SrSnO3 and BaZr0.8Sn0.2O3 have gaps of 4.16 and 4.5 eV, respectively.